Forbidden gap
- Cu2Ga2.4ZnS5.6: 2.3 eV
- Zn0.33Cd0.67Se: 1.99 eV
- LiZnP: 2.04 eV
- Ba₂ZnTeO₆: 3.52 eV
- ZnCr₂Se₄: 1.28 eV
- SrZnGeS₄: 3.63 eV